Band-gap energy
- Cu2ZnSnS0.92Se3.08: 1.19 eV
- LaZn3P3: 0.4 eV
- CsZnDyTe3: 2.12 eV
- K2Zn3Se4: 3.0 eV
- ZnGa2GeN4: 3.02 eV
- Li2ZnSnSe4: 2.0 eV
- K2ZnSn2Se6: 1.71 eV
- MgZn3Te4: 2.4 eV
- ZnSnSb2: 0.4 eV
- LaZnPO: 1.5 eV